Consider Rb2LiVO4, which has a bandgap of about 3.8 eV. RbPAuSe3 is a semiconductor. Its bandgap is around 1.95 eV. RbGaGeS4's bandgap is approximately 3.26 eV. With a bandgap of 3.54 eV, Rb3Ti3P5O20 is a wide-gap material. RbZn4As3 exhibits a bandgap of 0.58 eV. RbPb2Br4I possesses a bandgap of 2.94 eV. Consider RbPb2Cl2Br3, which has a bandgap of around 3.62 eV. RbFe2As2 has no bandgap: it is a metal. Take the bandgap of Rb2ZrCl4Br2 to be about 3.78 eV. Bi2Rb has no bandgap: it is a metal.